Rb3Bi2Br9
Band gap: 2.62 eV

NaH4C3N3O4
Band gap: 5.06 eV

CH4N2O
Band gap: 6.18 eV

C28H20F4N6
Band gap: 0.81 eV

BC2N
Band gap: 2.0 eV

LuB2C2
Band gap: 0 eV

C26H16
Band gap: 1.4 eV

tungsten carbide
Band gap: 0 eV

Zr3Al3C5
Band gap: 0 eV

C30H38N2O2S2
Band gap: 2.52 eV